Values from experiment

[experimental] Li2IrO3 (C2/m, monoclinic layered honeycomb): C2/m to dimerized P-1 phase: value = 3.8 GPa
[experimental] C6H12 (P21/c, powder, 295 K): Approximate pressure above which monoclinic cyclohexane (P21/n) transforms to a triclinic phase, on slow compression at room temperature: value = 7 GPa
[experimental] GaCuSe2 (I-42d): Pressure at which chalcopyrite (I-42d) CuGaSe2 transforms on compression from tetrahedral to octahedral (rock-salt-type) coordination, uncertainty 0.5 GPa; no Cu/Ga ordering is reported for the high-pressure phase: value = 13.6 GPa
[experimental] CaO (Fm-3m, powder, 685 K): Pressure of the transition of CaO from the rock-salt (B1) to the CsCl-type (B2) structure at 685 K (lower than the 58.8 GPa at 295 K, so dP/dT is negative): value = 53.1 GPa
[experimental] SiC (F-43m, powder, 1505 K): Pressure at which rocksalt (B1) SiC first formed from zinc blende (B3) SiC on laser heating to about 1500 K; the change is kinetically hindered, so this probably lies above the equilibrium pressure: value = 66.6 GPa
[experimental] ThO2 (Fm-3m): Pressure near which fluorite ThO2 transforms on compression to a high-pressure phase assigned to the PbCl2 (cotunnite, Pnma) type, seen as the appearance of seven new Raman peaks: value = 30 GPa
[experimental] SmS (Fm-3m, rock salt, semiconducting): isostructural semiconductor-to-metal transition: value = 0.65 GPa
[experimental] BN (P63mc, powder, 295 K): Resistance of wurtzite BN's volume to pressure: isothermal bulk modulus B0 = -V dp/dV at zero pressure, from a second-order Birch-Murnaghan fit (dB0/dp fixed at 4) to cell volumes up to about 20 GPa at room temperature: value = 392 GPa
[experimental] NiPS3 (C2/m, HP-I to HP-II boundary, 5 K): disappearance of antiferromagnetism (two-magnon Raman signal vanishes): value = 27 GPa
[experimental] CuBr (F-43m): Measured bulk modulus B = -V dP/dV of zinc-blende CuBr, its resistance to volume loss under hydrostatic compression: value = 36.6 GPa
[experimental] HfSiO4 (I41/amd, powder, 295 K): Onset pressure (±1 GPa) of the irreversible transition of HfSiO4 from hafnon (I41/amd) to the scheelite structure (I41/a) on compression at room temperature; an observed onset, not the equilibrium boundary (no pressure medium, so not strictly hydrostatic): value = 19.6 GPa
[experimental] AlAs (F-43m, 300 K): Threshold pressure at which zinc-blende AlAs transforms to its opaque high-pressure phase on increasing hydrostatic pressure at 300 K (±0.4 GPa; forward threshold, not the equilibrium pressure): value = 12.4 GPa